Silver dimolybdate (Ag2Mo2O7) is known to have a bandgap of approximately 2.63 eV. What is the bandgap of Mo6Te8? It has none, as it is a metal. What is the bandgap of Mo8P5? It has none, as it is a metal. For Mo7Ir3, the bandgap is zero. For HoMo6S8, the bandgap is zero. With a bandgap of around 3.24 eV, NaBiMoWO8 is a wide-gap material. Manganic oxide is a narrow-gap material. Its bandgap is about 0.45 eV. Manganese monogermanide has a bandgap of 0 eV. It is a metal. Consider YMn2O5, which has a bandgap of approximately 1.21 eV. Mn(SbO2)2 is a semiconductor with a bandgap of around 2.65 eV.